formula, source, value [La fraction x]
"La2O3 (P-3m1, powder): La fraction x in (Eu1-xLax)2O3 above which the oxide is purely hexagonal (A-type) at ambient conditions, that is with under 40% of the La replaced by Eu; at x = 0.6 a little monoclinic phase is already present", lab-measured, 0.6